Cs2NaY0.997Ce0.003Br6's band gap is around 6.16 eV. Na6CdS4 has a wider band gap (2.92 eV) than NaIn5S8 (2.4 eV). How wide is the band gap in Na2Te3Mo3O16? It's about 2.95 eV. E_g(NaCl) = 8.7 eV. NaCu2O2 has a 2.25 eV band gap.